Experimental results

Measurements on Na3AuO2 (P42/mnm, at 4.2 K, by Mössbauer spectroscopy, for Au) yield a quadrupole splitting of 6.7 mm/s.

Measurements on SrFe2As2 (I4/mmm, at 298 K, by Mössbauer spectroscopy, on a powder, for Fe) yield a quadrupole splitting of 0.13 mm/s.

By experiment, one obtains for FeSi (P213, at 1.7 K, by Mössbauer spectroscopy, on a single crystal, for Fe) a quadrupole splitting of 0.744 mm/s.

Measurements on CeFeAsO (P4/nmm, zero within the error, as an unsplit line, at 294 K, by Mössbauer spectroscopy, on a polycrystal, for Fe) yield a quadrupole splitting of 0 mm/s.

By experiment, one obtains for SnO2 (P42/mnm, from 20 to 300 K, by ¹¹⁹Sn Mössbauer spectroscopy, for Sn) a quadrupole splitting of 0.54 mm/s.